Take the energy gap of PdPAs to be around 0.45 eV.

The energy gap in NdZnAsO amounts to around 1.9 eV.

CdAs₂ is known to have an energy gap of about 1.0 eV.

AgAsSe₂ is characterized by an energy gap of around 0.9 eV.

CdSiAs₂ is characterized by an energy gap of approximately 1.55 eV.

In0.82Ga0.18As's energy gap is around 0.54 eV.